Mercuric sulfide (HgS) possesses a band gap of 2.0 eV.

CsHgNCl2O3 has a band gap of approximately 3.1 eV.

Hg3Zr is a metal (E_g = 0 eV).

Cd0.2595Hg0.7405Te (E_g = 0.16 eV) is a narrow-gap material.

Hg3Se2Br2 is a semiconductor whose band gap is 2.22 eV.

Consider Hg3Se2Cl2, which has a band gap of approximately 3.2 eV.